Cu₂SrSiS₄'s gap is about 3.04 eV.

Cs₂InP₂S₇ has a wider gap (3.24 eV) than K₂Cu₂ThS₄ (2.17 eV).

Take the gap of Hg₃AsS₄Cl to be approximately 2.41 eV.

The gap of zirconium trisulfide (2.1 eV) is narrower than that of Mn0.5Cd0.5S (2.24 eV).

KMo₆S₈ has no gap: it is a metal.

Another example is tin(II) sulfide, with a gap of around 1.08 eV.

NiTa₃S₆ is a metal, with no gap.

With a gap of 1.55 eV, Cu₂PbGeS₄ is a semiconductor.